| Material | E_g (eV) |
|---|---|
| bismuthyl bromide (BiOBr) | 2.75 |
| thorium oxide (ThO2) | 5.75 |
| lithium metaniobate (LiNbO3) | 4.0 |
| Cu6Ge6O18 | 3.47 |
| tritin tetroxide (Sn3O4) | 2.9 |
| Li2HfTeO6 | 3.98 |